Values from experiment

| formula | resistivity [μΩ cm], experimental |
|---|---|
| CeRhIn5 (P4/mmm, in the basal plane, 300 K) | 23 |
| Ti3SiC2 (P63/mmc, 295 K) | 22 |
| LaFe2AsN (Cmcm, polycrystal, 295 K) | 1160 |